Sc6OsTe2 is a metal (E_g = 0 eV). Consider lanthanum(III) telluride, which has an energy gap of around 1.4 eV. The valence and conduction bands of Cd0.95Be0.05Te are separated by approximately 1.64 eV. The energy gap of Hg5In2Te8 is around 0.7 eV.